Table 4. Forbidden gap of some solids
Material	E_g (eV)
La3Pt4	0
NpPt3	0